SnS0.3Se0.7 possesses a gap of around 0.91 eV.

KBa2SnS4Cl ($E_g$ = 2.3 eV) is a semiconductor.

Sr2SnSe3F2 is characterized by a gap of approximately 2.24 eV.

For NaSn0.5Fe0.5S2, the gap is around 1.5 eV.